The bandgap is 7.5 eV for sodium bromide, 0.9 eV for NaV2O5, 3.9 eV for sodium indate and 3.42 eV for NaB3P2S10.